Ag2Nb4O11 is known to have a band gap of about 3.1 eV.

NbS2 is a metallic conductor, and has no band gap.

Nb3Te4 has a band gap of 0 eV. It is a metal.

Nb6Sn5 has no band gap: it is a metal.

Bi3TiNbO9 exhibits a band gap of approximately 3.1 eV.

CsNdNb2O7 is a wide-gap material with a band gap of 3.64 eV.